| compound | value [muB per atom], experimental |
|---|---|
| Mn3Ga (I4/mmm, 5 K): Net moment, averaged per atom, of Mn2Ga (one Mn missing per Mn3Ga formula unit, read by the authors as vacancies mainly on the 2b site) at 5 K in 5 T, not fully saturated; up from 0.26 in Mn3Ga | 0.47 |
| Fe (Im-3m): Measured mean magnetic moment per atom (Fe and Pd averaged) of bcc Fe with 9 at.% Pd; the total, not a change; measuring temperature not stated | 2.26 |